The valence and conduction bands of thulium vanadate (TmVO4) are separated by 3.7 eV.

The accepted value for the gap of thulium chromite (TmCrO3) is about 3.29 eV.